Band gap
- PbTe0.6Se0.35S0.05: 0.31 eV
- CuIn2Se3.5: 1.22 eV
- YCuOSe: 2.58 eV
- AgInGeSe4: 1.58 eV